Values from experiment

[lab-measured] NaNiO2 (C2/m, the first of four plateaus on charging, from the open-circuit voltage, on a powder, for Na): electrode voltage = 2.6 V